YbMnO₃ has a 1.35 eV energy gap. MnAl₃ is a metallic conductor, and has no energy gap.